Table 3. Band gap of some solids
Material	$E_g$ (eV)
Cu₂PbSiS₄	1.69
TlPbI₃	2.3
PbBi₂Te₄	0.2
Pb0.8Sn0.2S	1.22
PbBi0.4Sb1.6Te4	0.16
RbPb₂Br₅	3.51